K₂Fe₄O₇ is a semiconductor whose band gap is 1.44 eV. The valence and conduction bands of potassium perchlorate are separated by approximately 6.0 eV. K₂SrTa₂O₇ exhibits a band gap of approximately 3.8 eV. What is the band gap of Bi₂K? It has none, as it is a metal. Potassium hexaiodoplatinate is a semiconductor whose band gap is approximately 1.36 eV. K₆CdTe₄ exhibits a band gap of 2.51 eV.